{"formula": "ZrNiSn (F-43m, a density-of-states mass, with all three valleys, at 17 K, by angle-resolved photoemission, on a single crystal doped with antimony)", "source": "measured", "electron mass [mₑ]": 2.9}
{"formula": "Ge (Fd-3m, a conductivity mass)", "source": "measured", "electron mass [mₑ]": 0.12}
{"formula": "RbI (Fm-3m, the bare band mass, the polaron's being 0.72)", "source": "measured", "electron mass [mₑ]": 0.365}
{"formula": "SrTiO3 (Pm-3m, a cyclotron mass, at a low temperature, by quantum oscillations, on electron-doped single crystals)", "source": "measured", "electron mass [mₑ]": 1.5}